Experimental results

composition, source, unit cell
"YTiO3 (Pnma, 290 K)", measured, "a = 5.692 Å, b = 7.623 Å, c = 5.343 Å"
TiReSi (P-62m), measured, "a = 6.787 Å, c = 3.223 Å"
"CaTiO3 (Pnma, powder, orthorhombic perovskite)", measured, "a = 5.441 Å, b = 7.643 Å, c = 5.381 Å"
"Ho2TeO2 (I4/mmm, powder)", measured, "a = 3.906 Å, c = 12.39 Å"